LaBiFe₂O₆
Band-gap energy: 2.17 eV

FeAs₂
Band-gap energy: 0.2 eV

FeSi₂
Band-gap energy: 0.85 eV

FeOCl
Band-gap energy: 1.9 eV

FeBe₂
Band-gap energy: 0 eV

Na(FeSb₃)₄
Band-gap energy: 0 eV